FeGa2.724Al0.276 is known to have a forbidden gap of 0.42 eV.

Ga2Te3 and Cu0.88Ga0.815Ge0.17S2 have forbidden gaps of 1.1 and 2.15 eV, respectively.

YGa5Co has a forbidden gap of 0 eV. It is a metal.

CoGa2O4 possesses a forbidden gap of 3.55 eV.

For ThGa2, the forbidden gap is zero.

The conduction band of LaMg6Ga6S16 lies approximately 3.0 eV above its valence band.

BaGa2Sb2 exhibits a forbidden gap of 0.35 eV.

CuGa0.3Al0.7O2 has a 2.1 eV forbidden gap.

For GaTe, the forbidden gap is 1.66 eV.